{"formula": "Mg2GeO4 (Fd-3m, powder)", "source": "lab-measured", "highest zone-centre phonon [cm⁻¹]": 777}